RbZn2BBr2O3
Band gap: 5.79 eV

CeZn
Band gap: 0 eV